Table 9. Bandgap of some solids
Material	$E_g$ (eV)
Yb2O3	4.9
SrRuO3	0
Ba3In2O5Cu2S0.5Se1.5	1.44
NbAgSe2O7	3.12
Sr2Sb2O7	4.0
LiBO2	7.56